compound & method & value [cm-1/GPa] \\
\hline
LiNbO3 (R3c, ferroelectric): E(TO4), uniaxial compression along x, Z(YY)Z geometry; positive = hardening under compression & experiment & 3.02 \\